Experimental results

composition & method & unit cell \\
\hline
Sm15Ga44Ni52 (P-6m2) & experiment & a = 8.771 Å, c = 25.061 Å, 15.04 Å³ per atom \\
C7H4Cl (P-1, 293 K) & experiment & 11.11 Å³ per atom \\
MnSb2 (Pnnm, powder, 300 K) & experiment & a = 6.016 Å, b = 6.882 Å, c = 3.323 Å \\
BaCo2AsVO8 (R-3, trigonal honeycomb, 213 K) & experiment & a = 5.035 Å, c = 22.925 Å \\
Li2AgSn (F-43m) & experiment & a = 6.552 Å \\
GeSe (Pnma, powder, orthorhombic layered alpha phase, Pnma setting) & experiment & a = 10.84 Å \\
HfNi (Cmcm, polycrystal, 295 K) & experiment & a = 3.202 Å, b = 9.758 Å, c = 4.095 Å \\
Na3AlTe3 (P21/c) & experiment & 31.50 Å³ per atom \\